E_g(NiS) = 0.15 eV. Consider KYGeS₄, which has a bandgap of 3.15 eV. Ag₂CdSiS₄ (E_g = 2.56 eV) is a semiconductor. Take the bandgap of Cu₂MgSiS₄ to be approximately 3.2 eV.